## LiMgSnPd (F-43m)
Experimental results
unit cell: a = 6.42 Å, 16.54 Å³ per atom

## BeH2O2 (P212121)
Experimental results
unit cell: a = 4.533 Å, b = 4.625 Å, c = 7.038 Å, 7.38 Å³ per atom

## NdHSe (P63/mmc)
Experimental results
unit cell: a = 3.987 Å

## Cd0.99Al0.01O (Fm-3m, film)
Experimental results
unit cell: a = 4.688 Å

## Cs2MnS2 (Ibam)
Experimental results
unit cell: a = 7.589 Å, b = 13.781 Å, c = 6.414 Å, 33.54 Å³ per atom

## CrF2 (P21/c, powder, 293 K)
Experimental results
unit cell: a = 3.513 Å, b = 4.713 Å, c = 5.565 Å

## V9O17 (P-1)
Experimental results
unit cell: 9.96 Å³ per atom

## Th2Si3Ni (P6/mmm)
Experimental results
unit cell: a = 4.032 Å, c = 4.189 Å

## NaZrSi2O7 (P-1)
Experimental results
unit cell: 13.65 Å³ per atom

## SrHfS3 (Pnma, 300 K)
Experimental results
unit cell: a = 8.504 Å, b = 3.8 Å, c = 13.893 Å

## H3C3BrO2 (Cmc21, 291 K)
Experimental results
unit cell: a = 6.503 Å, b = 10.85 Å, c = 6.429 Å, 12.60 Å³ per atom

## C15H23NO5 (P1, 120 K)
Experimental results
unit cell: 8.69 Å³ per atom

## H7C4Cl3O (P21/c, 150 K)
Experimental results
unit cell: 13.40 Å³ per atom

## Rb2NaYF6 (Fm-3m)
Experimental results
unit cell: a = 8.895 Å, 17.59 Å³ per atom

## DyGePt (Pnma)
Experimental results
unit cell: a = 6.998 Å, b = 4.359 Å, c = 7.557 Å, 19.21 Å³ per atom

## Ca2FeReO6 (P21/c, powder)
Experimental results
unit cell: a = 5.402 Å, b = 5.525 Å